As measured, Sb2TeF14 (P21/c) is found to have a unit cell of 15.3 Å³ per atom.
As measured, ZrCo3B2 (R-3) is found to have a unit cell of a = 8.42 Å, c = 9.13 Å, 10.4 Å³ per atom.
As measured, Mg2Ge (Fm-3m, 300 K) is found to have a unit cell of a = 6.38 Å.
As measured, K2TeI6 (P21/c, powder) is found to have a unit cell of a = 7.99 Å, b = 8.17 Å, c = 13.93 Å.
EuHo2O4 (Pnma, powder) was studied experimentally, and its unit cell equals c = 11.9 Å.
As measured, LaAgP4O12 (P21/c) is found to have a unit cell of 13.5 Å³ per atom.
As measured, K3Nb3B2O12 (Pmc21) is found to have a unit cell of a = 15.16 Å, b = 3.97 Å, c = 17.51 Å, 13.2 Å³ per atom.
As measured, TmFe4Cu3O12 (Im-3, 300 K) is found to have a unit cell of a = 7.31 Å, 9.8 Å³ per atom.